| Compound | Energy gap (eV) |
|---|---|
| ZrV2O7 | 2.05 |
| PrFeO3 | 1.99 |
| YMnO3 | 1.28 |
| YMn2O5 | 1.21 |
| MgTiO3 | 3.7 |
| K3WO3F3 | 4.3 |